Table 6. Band gap of some solids
Material	$E_g$ (eV)
BaPd(SeO3)2	2.15
UTeO	0
CrO3	2.0
Bi2Ir2O7	0
Ba2Mn2Sb2O	0.59
LaSO	2.56
LaTaON2	2.0
V2Zn3O8	2.96
Co2GeO4	3.16
BaPd(IO3)4	1.97